Some typical values of the band gap are 1.77 eV for Ba₃In₂Cu₂S₂O₅, 1.63 eV for EuScCuS₃, 1.63 eV for CZGeSe (Cu₂ZnGeSe₄), 1.74 eV for Cu₂EuGeSe₄, 0 eV for CuZr₂ and 1.4 eV for KZrCuS₃.